ZnH5C6O2F7 (C2/c, 150 K) | measured | unit cell 11.69 Å³ per atom